Reported measurements

By experiment, one obtains for NaIO4 (I41/a, for ¹²⁷I, at 18 K, by nuclear quadrupole resonance, for I) an NQR frequency of 13 MHz.